Experimental results

As measured, Ce7Ge2Pd4 (P21/c) is found to have a unit cell of 25.45 Å³ per atom. As measured, GdMnSbO (P4/nmm, powder, 293 K) is found to have a unit cell of c = 9.421 Å. As measured, Rb2AgVSe4 (Fddd) is found to have a unit cell of a = 5.995 Å, b = 13.7 Å, c = 23.927 Å. Sb2S3 (Pnma, nanostructure) was studied experimentally, and its unit cell equals a = 11.27 Å, b = 3.82 Å, c = 11.22 Å. Tm2Ge2O7 (P41212) was studied experimentally, and its unit cell equals a = 6.755 Å, c = 12.272 Å. Gd2SO2 (P-3m1) was studied experimentally, and its unit cell equals a = 3.851 Å, c = 6.664 Å, 17.12 Å³ per atom. Os0.95Pt0.05 (P63/mmc) was studied experimentally, and its unit cell equals a = 2.735 Å, c = 4.322 Å. As measured, CuH3C3S3N3Cl (Pa-3, 120 K) is found to have a unit cell of a = 11.701 Å, 14.30 Å³ per atom. Ta2Se8I (I422) was studied experimentally, and its unit cell equals c = 12.824 Å. C4SCl4O2 (C2/c, 150 K) was studied experimentally, and its unit cell equals 19.09 Å³ per atom. K2W2O7 (P21/c) was studied experimentally, and its unit cell equals a = 3.883 Å, b = 13.653 Å, c = 5.96 Å. As measured, YPd2Sn (Fm-3m, powder) is found to have a unit cell of a = 6.719 Å. As measured, BaOsO3 (Pm-3m, polycrystal) is found to have a unit cell of a = 4.026 Å. BaFe2OSe2 (Pmmn, orthorhombic layered oxychalcogenide, 300 K) was studied experimentally, and its unit cell equals a = 9.852 Å, b = 4.133 Å, c = 6.719 Å. Na3EuC3O9 (Ama2) was studied experimentally, and its unit cell equals a = 9.942 Å, b = 11.024 Å, c = 7.147 Å, 12.24 Å³ per atom. PrVO3 (Pm-3m) was studied experimentally, and its unit cell equals a = 3.89 Å, 11.77 Å³ per atom. Cu0.83Mn0.17 (Fm-3m, 295 K) was studied experimentally, and its unit cell equals a = 3.679 Å. As measured, CaSnO3 (R-3) is found to have a unit cell of a = 5.487 Å, c = 15.287 Å, 13.29 Å³ per atom. As measured, CsSmS2 (P63/mmc) is found to have a unit cell of c = 16.011 Å. CrCoNi (Fm-3m, face-centered cubic solid solution, 293 K) was studied experimentally, and its unit cell equals a = 3.562 Å. AgC2O5N2H5 (P21/c, 293 K) was studied experimentally, and its unit cell equals 9.66 Å³ per atom. Ag2SrSiS4 (I-42m, tetragonal Ag2BaGeS4 type, 300 K) was studied experimentally, and its unit cell equals a = 6.767 Å, c = 7.614 Å. CaO (Fm-3m) was studied experimentally, and its unit cell equals a = 4.812 Å, 13.93 Å³ per atom. As measured, Pr3TaO7 (Cmcm, powder, 295 K) is found to have a unit cell of a = 10.989 Å, b = 7.512 Å, c = 7.68 Å. As measured, FeSi (P213) is found to have a unit cell of a = 4.482 Å. NaSO4 (P-1, 150 K) was studied experimentally, and its unit cell equals a = 4.78 Å, b = 5.575 Å, c = 6.091 Å. AsPd2 (Cmc21) was studied experimentally, and its unit cell equals a = 3.245 Å, b = 16.844 Å, c = 6.576 Å. As measured, AgCrSe2 (R3m, hexagonal delafossite-type, polar R3m, hexagonal setting, 300 K) is found to have a unit cell of a = 3.682 Å, c = 21.233 Å. NaC4O2N7H6 (P21/c, 163 K) was studied experimentally, and its unit cell equals 9.84 Å³ per atom. ZnFe8Ni3O16 (Fd-3m) was studied experimentally, and its unit cell equals a = 8.4 Å. Nb0.5V0.5B2 (P6/mmm) was studied experimentally, and its unit cell equals a = 3.03 Å, c = 3.2 Å. Li4GeS4 (Pnma) was studied experimentally, and its unit cell equals a = 14.034 Å, b = 7.755 Å, c = 6.15 Å, 18.59 Å³ per atom.